Some typical values of the band-gap energy are 1.2 eV for chromium triiodide (CrI3), 1.4 eV for mercury thiochromite, 2.36 eV for Sr2CrNbO6, 0.2 eV for YCrB4, 0.84 eV for mercury chromium selenide and 0.35 eV for chromium disilicide (CrSi2).